FeAs (Pnma) | lab-measured | unit cell a = 5.439 Å, b = 3.373 Å, c = 6.028 Å, 13.82 Å³ per atom